| formula | unit cell, measured |
|---|---|
| Rb2O (Fm-3m) | a = 6.74 Å, 25.52 Å³ per atom |
| GdH4C5O8 (P21/c, 296 K) | 11.12 Å³ per atom |
| CuAgS (Pmc21, 120 K) | a = 4.047 Å, b = 6.592 Å, c = 7.93 Å, 17.63 Å³ per atom |
| Cs2NaVO4 (P21/m) | 20.14 Å³ per atom |
| BaMn2P2 (I4/mmm) | a = 4.037 Å, c = 13.061 Å, 21.29 Å³ per atom |
| Li2P2PdO7 (Imma) | a = 7.495 Å, b = 12.586 Å, c = 5.812 Å, 11.42 Å³ per atom |
| AsS (P21/c, 293 K) | 24.99 Å³ per atom |
| CaTe3O8 (C2/c) | a = 12.576 Å |
| LaAl2Ge2 (P-3m1, powder) | a = 4.297 Å, c = 7.013 Å |
| Na2S2O7 (P-1) | 12.47 Å³ per atom |
| C4H11O4N (Pca21, 298 K) | a = 10.384 Å, b = 5.718 Å, c = 11.412 Å, 8.47 Å³ per atom |
| Ca0.84Sr0.16MoO4 (I41/a, 293 K) | a = 5.259 Å, c = 11.55 Å |
| BaHClO (Pnma, powder, 295 K) | a = 7.381 Å, b = 4.476 Å |
| GeBi4Te7 (P-3m1, powder, hexagonal layered 12-layer stack) | c = 23.89 Å |
| C6H5O3NSF4 (P21/c, 293 K) | 11.78 Å³ per atom |
| MnPS2Se (C2/m) | b = 10.704 Å, c = 6.933 Å |